With a forbidden gap of 2.5 eV, Ba₃GeTeS₄ is a semiconductor.

TeY is a metallic conductor, and has no forbidden gap.

Bi2Te2.1Se0.9 has a wider forbidden gap (0.33 eV) than Bi2Te1.5S1.5 (0.2 eV).

The forbidden gap in Cd0.9Be0.1Te amounts to approximately 1.72 eV.

Cs₂Cd₃Te₄ has a forbidden gap of approximately 2.45 eV.

Ba₂YInTe₅'s forbidden gap is 1.36 eV.

Tl₂Hg₃Te₄ possesses a forbidden gap of around 0.9 eV.

TeO₃ has a 3.25 eV forbidden gap.

Sr₂CaTeO₆ is a wide-gap material with a forbidden gap of 3.75 eV.